Measured properties

Experiment gives Fe2SiO4 (Fd-3m) a bulk modulus of 207 GPa. Experiment gives BP (F-43m, zinc blende) a bulk modulus of 173 GPa. Experiment gives CaGeO3 (Pnma, ceramic, orthorhombic GdFeO3-type perovskite) a bulk modulus of 198 GPa. Experiments find that UB4 (P4/mbm, polycrystal) has a bulk modulus of 194 GPa. Experiments find that FeSe2 (Pnnm, marcasite-type orthorhombic, 300 K) has a bulk modulus of 122 GPa. Experiment gives Ba (Im-3m) a bulk modulus of 10 GPa. Experiment gives Tm2O3 (C2/m, powder) a bulk modulus of 169 GPa. Experiments find that MgSiO3 (R-3) has a bulk modulus of 219 GPa. Experiment gives Zn0.74Fe0.18Mg0.08Al2O4 (Fd-3m, doped, normal spinel) a bulk modulus of 209 GPa. Experiment gives Y2O3 (Ia-3, powder, C-type cubic bixbyite) a bulk modulus of 147 GPa. Experiments find that AlAsO4 (P3121, low-quartz type) has a bulk modulus of 36 GPa. Experiments find that Ni (Fm-3m, 303 K) has a bulk modulus of 172 GPa. Experiment gives Ga (Cmce) a bulk modulus of 61 GPa. Experiments find that Sc (P63/mmc) has a bulk modulus of 57 GPa. Experiments find that CsI3 (Pnma) has a bulk modulus of 5 GPa. Experiment gives Fe0.77Ni0.23 (Im-3m, 298 K) a bulk modulus of 160 GPa. Experiments find that Bi2Ga4O9 (Pbam, powder) has a bulk modulus of 102 GPa. Experiments find that CuReO4 (I41cd, 295 K) has a bulk modulus of 26 GPa. Experiment gives Mn3O4 (I41/amd, powder, tetragonal spinel) a bulk modulus of 134 GPa. Experiment gives CH4N2O (P-421m, 298 K) a bulk modulus of 11 GPa. Experiment gives TiNiSn (F-43m) a bulk modulus of 125 GPa. Experiments find that Fe(IO3)3 (P63, powder) has a bulk modulus of 55 GPa. Experiment gives FeSi (Pm-3m, powder) a bulk modulus of 225 GPa. Experiments find that K2Ce(PO4)2 (P21/c, powder, monoclinic) has a bulk modulus of 52 GPa. Experiment gives MnPSe3 (R-3, powder) a bulk modulus of 35 GPa. Experiments find that Ge2Sb2Te5 (Fm-3m) has a bulk modulus of 39 GPa. Experiment gives ErVO4 (I41/a) a bulk modulus of 146 GPa. Experiment gives Ir0.4Os0.6 (P63/mmc) a bulk modulus of 403 GPa. Experiment gives Li15Si4 (I-43d, powder, 295 K) a bulk modulus of 28 GPa. Experiments find that LiFePO4 (Pnma, powder, olivine) has a bulk modulus of 106 GPa. Experiments find that Ca3Al2Si3O12 (Ia-3d, cubic garnet) has a bulk modulus of 168 GPa. Experiments find that NaH (Fm-3m, powder) has a bulk modulus of 19 GPa.